Experimental results

Measurements on BaMg0.5Zn0.5SiO4 (P63) yield a unit cell of a = 9.11 Å, c = 8.73 Å.
Measurements on C16H8I7S12 (P-1, 293 K) yield a unit cell of 19.3 Å³ per atom.
Measurements on Sr2NaIO6 (P21/c, powder, 293 K) yield a unit cell of a = 5.76 Å, b = 5.78 Å, c = 9.97 Å.
By experiment, one obtains for LuH2 (Fm-3m) a unit cell of a = 5.03 Å, 10.6 Å³ per atom.
Measurements on EuGd2O4 (Pnma, powder) yield a unit cell of c = 12.04 Å.
Measurements on LaCo4P9Si3 (Im-3, filled skutterudite, 300 K) yield a unit cell of a = 7.86 Å.
Measurements on NaCu2H3(SO5)2 (C2/m) yield a unit cell of a = 8.81 Å, b = 6.19 Å, c = 7.51 Å.
Measurements on Nb3Ge0.88Si0.12 (Pm-3n, film) yield a unit cell of a = 5.11 Å.
By experiment, one obtains for V5Ge3 (P63/mcm) a unit cell of a = 7.28 Å, c = 4.96 Å, 14.2 Å³ per atom.
Measurements on Pd7Se2 (P21/c) yield a unit cell of a = 5.5 Å, b = 5.37 Å, c = 9.44 Å.
By experiment, one obtains for Hf6FeSn2 (P-62m, polycrystal) a unit cell of a = 7.9 Å, c = 3.43 Å.
By experiment, one obtains for CdBiSe2I (C2/m, 293.15 K) a unit cell of b = 4.19 Å.
Measurements on NbNi3 (Pmmn) yield a unit cell of a = 4.25 Å, b = 5.11 Å, c = 4.54 Å, 12.3 Å³ per atom.
By experiment, one obtains for V6O13 (C2/m) a unit cell of 11.4 Å³ per atom.
By experiment, one obtains for CHO2N5 (P21, 123 K) a unit cell of 11.2 Å³ per atom.
By experiment, one obtains for Ba0.1Sr2.9Cr2O8 (R-3m, 300 K) a unit cell of a = 5.57 Å, c = 20.2 Å.
By experiment, one obtains for Hf2CSe (P63/mmc, powder, 303 K) a unit cell of c = 12.38 Å.
Measurements on V2Ga5 (P4/mbm) yield a unit cell of a = 8.97 Å, c = 2.69 Å, 15.5 Å³ per atom.
By experiment, one obtains for TmCo2Ge2 (I4/mmm, powder) a unit cell of a = 3.94 Å, c = 10.01 Å.
Measurements on TbCo2B2C (I4/mmm, 295 K) yield a unit cell of a = 3.52 Å.
Measurements on MnInNi2 (Fm-3m) yield a unit cell of a = 6.08 Å, 14.0 Å³ per atom.
Measurements on CsPtF6 (R-3, powder) yield a unit cell of c = 8.05 Å.
By experiment, one obtains for ZnH11C6N2Cl3 (P21/c, 120 K) a unit cell of 12.0 Å³ per atom.
By experiment, one obtains for Pb5Sb8S17 (C2/c, 293 K) a unit cell of a = 13.48 Å, b = 11.87 Å, c = 19.98 Å.